Cd₁₂Ge₁₇B₈O₅₈ has a 4.27 eV bandgap.

Y₂NiMnO₆ possesses a bandgap of approximately 1.68 eV.

The bandgap of Sr₂ZnMoO₆ (2.7 eV) is narrower than that of SnI₂(O₃F)₂ (4.08 eV).